compound & method & direction of the moments \\
\hline
TbPO4 (I41/amd, below 2.15 K, by neutron diffraction, on a single crystal) & experiment & tilted away from c within the (110) plane \\
AuSnTb (P63mc, at 1.6 K, by neutron diffraction) & experiment & in the basal plane \\